Gap
- Sr5Nb4O15: 4.04 eV
- Nb2Sn2O7: 2.3 eV